Reported measurements

Q: What unit cell has been measured for RhSb3 (Im-3, powder, unfilled skutterudite)?
A: a = 9.232 Å.

Q: What unit cell has been measured for Zr2ON2 (Ia-3, powder, 298 K)?
A: a = 10.139 Å.

Task: give the experimental result for YOF (P4/nmm).
Answer: unit cell a = 3.91 Å, c = 5.431 Å

Q: What unit cell has been measured for Pt (Fm-3m, fcc)?
A: a = 3.92 Å.

Task: give the experimental result for Zr3NiSb7 (Pnma, 295 K).
Answer: unit cell a = 17.517 Å, b = 3.927 Å, c = 14.397 Å, 22.50 Å³ per atom

Task: give the experimental result for ZnH4C4O6 (C2/c, 295 K).
Answer: unit cell 10.27 Å³ per atom

Task: give the experimental result for Cr1.5Fe0.5O3 (R-3c).
Answer: unit cell a = 4.986 Å, c = 13.609 Å

Q: What unit cell has been measured for H5C4SI2N2 (P21/c, 293 K)?
A: 16.45 Å³ per atom.

Task: give the experimental result for YVO4 (I41/amd).
Answer: unit cell a = 7.118 Å, c = 6.289 Å, 13.28 Å³ per atom

Task: give the experimental result for Cs3Tl2Cl9 (R-3c).
Answer: unit cell a = 12.812 Å, c = 18.264 Å, 30.91 Å³ per atom

Q: What unit cell has been measured for C7H5Cl2O2Re (P21/m, 293 K)?
A: 13.45 Å³ per atom.

Task: give the experimental result for TlB(CN)4 (I41/a).
Answer: unit cell c = 14.679 Å

Q: What unit cell has been measured for Fe0.965Pd4.035 (Fm-3m)?
A: a = 3.858 Å.

Task: give the experimental result for TeH12C4Se2Br4 (P21/c, 100 K).
Answer: unit cell 15.49 Å³ per atom

Q: What unit cell has been measured for RbHgF3 (Pm-3m)?
A: a = 4.47 Å, 17.86 Å³ per atom.

Task: give the experimental result for K3YbSi2O7 (P63/mcm).
Answer: unit cell a = 9.782 Å, c = 14.24 Å, 15.13 Å³ per atom

Q: What unit cell has been measured for NaAlSi2O6 (C2/c, 157 K)?
A: 10.03 Å³ per atom.

Task: give the experimental result for Ba4PrRu3O12 (C2/m, powder).
Answer: unit cell a = 10.156 Å, b = 5.869 Å, c = 29.315 Å

Task: give the experimental result for SrBr2 (P4/n).
Answer: unit cell a = 11.615 Å, c = 7.133 Å, 32.08 Å³ per atom

Task: give the experimental result for PbBi6Te10 (R-3m, powder).
Answer: unit cell a = 4.401 Å, c = 102.538 Å

Q: What unit cell has been measured for Ba2CrO4 (Pnma, powder)?
A: a = 7.628 Å, b = 5.914 Å, c = 10.464 Å.

Task: give the experimental result for PuB2 (P6/mmm).
Answer: unit cell a = 3.186 Å, c = 3.949 Å, 11.57 Å³ per atom

Q: What unit cell has been measured for Li2AuSb (F-43m)?
A: a = 6.442 Å.

Task: give the experimental result for Eu3GaO6 (Cmc21).
Answer: unit cell a = 9.028 Å, b = 11.342 Å, c = 5.495 Å, 14.07 Å³ per atom

Q: What unit cell has been measured for InAs (F-43m, powder, 300 K)?
A: a = 6.059 Å.

Task: give the experimental result for Zn6Sb5 (R-3c).
Answer: unit cell a = 12.231 Å, c = 12.417 Å, 24.37 Å³ per atom

Q: What unit cell has been measured for C6I2F3 (P21212, 110 K)?
A: a = 8.067 Å, b = 23.1 Å, c = 4.34 Å, 18.38 Å³ per atom.

Task: give the experimental result for MnH2O2 (P-3m1, 300 K).
Answer: unit cell a = 3.25 Å, c = 4.48 Å, 8.20 Å³ per atom

Q: What unit cell has been measured for FeN (P63/mmc)?
A: a = 2.757 Å, c = 4.428 Å, 7.29 Å³ per atom.

Task: give the experimental result for InH12N3O3F6 (R3c).
Answer: unit cell a = 11.649 Å, c = 11.638 Å, 9.12 Å³ per atom

Task: give the experimental result for Cu0.843Ag0.157I (F-43m).
Answer: unit cell a = 6.132 Å

Q: What unit cell has been measured for CuH14C5N2Cl4 (P212121, 293 K)?
A: a = 6.017 Å, b = 12.985 Å, c = 14.644 Å, 11.00 Å³ per atom.